zirconium titanate (ZrTiO4)
Band gap: 3.65 eV

Tc2Zr
Band gap: 0 eV

zirconium diiodide
Band gap: 0.1 eV

ZrRhSi
Band gap: 0 eV

zirconium monosulfide (ZrS)
Band gap: 0 eV

BaZr0.92Fe0.08O3
Band gap: 3.2 eV